Reported measurements

compound, source, Néel temperature [K]
"BaCu2Ge2O7 (Pnma, by SQUID magnetometry, on a polycrystal)", experimental, 8.5
"EuCuSb (P63/mmc, of the Eu moments, from magnetic susceptibility and resistivity, on a single crystal, for Eu)", experimental, 8.5
CeAl3Pd2 (P6/mmm), experimental, 2.8
"Ca2FeClO3 (P4/nmm, roughly, by Mössbauer spectroscopy, on a powder)", experimental, 360
"CeOs4Sb12 (Im-3, roughly)", experimental, 1
Co(SbO3)2 (P42/mnm), experimental, 13
"EuTiO3 (I4/mcm, of the Eu moments, from the specific heat, on a single crystal, for Eu)", experimental, 5.5
"Rb2MnCl4 (I4/mmm, roughly, by neutron diffraction)", experimental, 57